The band-gap energy is 3.8 eV for praseodymium(III) oxide, 1.87 eV for Pr4Se3O4, 0.5 eV for Pr3IrO7, 2.6 eV for PrSF, 3.2 eV for praseodymium orthochromite (PrCrO3), 0 eV for praseodymium monosilicide, 1.99 eV for PrFeO3, 0 eV for PrRh2Si2, 2.0 eV for PrO2 and 3.7 eV for Pr2TeO6.